formula & method & hardness [GPa] \\
\hline
Zn(GaO2)2 (Fd-3m, a Vickers hardness, by indentation, on a dense ceramic) & experiment & 10.6 \\
Ag7PS6 (P213, an intrinsic hardness, corrected for the effect of load, by microindentation, on a single crystal) & experiment & 0.903 \\